Experiments find that C4H4ClNO (P-1, 293 K) has a unit cell of 11.37 Å³ per atom. Experiments find that Pb0.94Sr0.06Zr0.55Ti0.45O3 (Cc, monoclinic tilted perovskite, 12 K) has a unit cell of a = 10.032 Å, b = 5.746 Å, c = 5.775 Å. Experiments find that GaH5C5Br3N (P21/c, 123 K) has a unit cell of 16.45 Å³ per atom. Experiment gives Pb2Cu(BO3)2 (P21/c) a unit cell of a = 5.631 Å, b = 8.763 Å, c = 6.202 Å.